Table 3. Band gap of some solids
Material	Eg (eV)
KYGeS4	3.15
VS4	1.0
NiC2(SN)2	2.5
TlS2	1.4
S	2.6
Ca2GeGa2S6O	3.15
In2S3	2.0
Tl3AsS4	1.8
LiBa2GaS4	3.54
CsHfCuS3	1.7